Values from experiment

| composition | Grüneisen parameter, experimental |
|---|---|
| Ta (Im-3m, 300 K) | 1.6 |